Table 7. Band gap of some solids
Material	E_g (eV)
LiAlB14	1.82
LN	4.0
lithium fluoride (LiF)	13.7
Li3AlP2	2.75
K3Li2Nb5O15	3.2
lithium tantalate (LiTaO3)	4.7
Li2BaSnSe4	2.18
lithium bismuthate (LiBiO3)	1.63
Cu0.11Li0.89GaO2	3.0
Li0.016Ni0.984O	3.85